Table 5. Band gap of some solids
Material	$E_g$ (eV)
BaTeO3 (P21/m)	3.7
PrMnO3	1.0
La2Ti2O7	3.8
BiB2O4(OH)	4.28